| composition | unit cell, lab-measured |
|---|---|
| C7H5NO4 (P-1, 298 K) | 10.42 Å³ per atom |
| NH7BiC3O2SI4 (P21, 296 K) | 19.12 Å³ per atom |
| MnCO3 (R-3c) | a = 4.775 Å, c = 15.648 Å |
| K2Cu3O(SO4)3 (C2/c, powder, monoclinic, 300 K) | a = 19.083 Å, b = 9.528 Å, c = 14.2 Å |